The bandgap is 2.64 eV for EuV₂BiO₈ and 3.01 eV for K0.5Bi0.5TiO3.